Cu0.75Ag0.2InTe2 is characterized by a band gap of approximately 0.93 eV. What is the band gap of CuInS2? It is 1.53 eV. YbInCu4 is a metallic conductor, and has no band gap. The band gap of Li2In2SiSe6 is approximately 2.54 eV.